VH0.5 has no bandgap: it is a metal. Potassium metavanadate is known to have a bandgap of 3.1 eV. Vanadium(IV) oxide exhibits a bandgap of 0.65 eV. The bandgap of NdVO₄ (zircon) is approximately 3.72 eV. Vanadium(III) iodide has a bandgap of 0.7 eV. How wide is the bandgap in scandium orthovanadate (ScVO₄)? It's 3.49 eV.